PbCN2 (Pna21) was studied experimentally, and its unit cell equals a = 5.553 Å, b = 11.732 Å, c = 3.867 Å, 15.75 Å³ per atom.
Ag2.038Pd0.962 (Fm-3m, 136 nm) was studied experimentally, and its unit cell equals a = 4.029 Å.
As measured, C20H12Br2N4O4 (Cc, 293.1 K) is found to have a unit cell of a = 11.369 Å, b = 9.356 Å, c = 18.41 Å.
Eu2Ru2O7 (Fd-3m) was studied experimentally, and its unit cell equals a = 10.252 Å.
MgH6CO6 (P21/c) was studied experimentally, and its unit cell equals 8.95 Å³ per atom.
Sr3GaN3 (P63/m, 235 K) was studied experimentally, and its unit cell equals a = 7.584 Å, c = 5.41 Å, 19.25 Å³ per atom.
NpAgSeO5 (P21/c, 193 K) was studied experimentally, and its unit cell equals 14.72 Å³ per atom.
AsH4NO2 (P21/c, 293 K) was studied experimentally, and its unit cell equals 9.80 Å³ per atom.